Take the bandgap of Sr5Nb4O15 to be 4.04 eV.

Y3Fe5O12 exhibits a bandgap of 2.8 eV.